What is the bandgap of SnS0.4Se1.6? It is 1.41 eV.

SrHgSnS4 has a bandgap of around 2.72 eV.